For KPb2C2O6F, the energy gap is around 3.9 eV.

Ba2PbO4 is a semiconductor with an energy gap of 1.7 eV.